| Compound | Energy gap (eV) |
|---|---|
| EuFe2As2 | 0 |
| FeAsS | 0.78 |
| FeCo | 0 |
| NdFeO3 | 2.06 |
| Ca4Al2O6Fe2As2 | 0 |
| FeP2 | 0.37 |